Measured properties

[measured] Li (Im-3m, polycrystal): Pressure coefficient of the electrical resistance of a solid Li wire, (1/R)dR/dP under hydrostatic pressure; positive means resistance rises on compression. It is the observed resistance, not corrected for the wire's change of dimensions: value = 6.8 1e-6 per kg/cm2